{"formula": "Tm (P63/mmc, in the basal plane, 295 K)", "source": "experimental", "linear thermal expansion coefficient [10⁻⁶/K]": 8.8}